Take the energy gap of AgIn0.95Sn0.05O2 to be about 2.05 eV.

Tin sesquisulfide (Sn2S3) is a semiconductor. Its energy gap is 1.1 eV.

For Na3CuSnSe4, E_g = 2.07 eV.

LaNiSn has no energy gap: it is a metal.

The energy gap of neodymium tin oxide (Nd2Sn2O7) is 3.5 eV.

SbSn is a metal (E_g = 0 eV).